Some typical values of the forbidden gap are 2.77 eV for Sr2CoGe2S6O, 0 eV for SrRu2As2, 2.4 eV for TaIrSn and 0 eV for TaGeSi.